Table 7. Band-gap energy of some solids
Material	$E_g$ (eV)
Pr2Ru2O7	0.25
LaRu2As2	0
NbRu3	0
RuAs2	0.8
URuAl	0
RuGa2	0.42